Some typical values of the band gap are 2.7 eV for Ba2MgMoO6 and 0.9 eV for BaFMgBi.